Cs3(Sb0.43Bi0.57)2Br9 is a semiconductor whose bandgap is approximately 2.11 eV. Rb2TeBr6 is known to have a bandgap of about 2.19 eV. The accepted value for the bandgap of BiSBr is around 1.88 eV. BiOBr0.875I0.125 (Eg = 2.0 eV) is a semiconductor. Eg(Cs2Sn2IBr5) = 1.71 eV. Cs2SnI3.18Br2.82 is known to have a bandgap of 1.52 eV. For NbBr5, Eg = 2.0 eV. Consider Cs2NaLu0.995Ce0.005Br6, which has a bandgap of approximately 6.46 eV. AgBr is characterized by a bandgap of 2.6 eV. Cs2TiBr6 (Eg = 1.8 eV) is a semiconductor.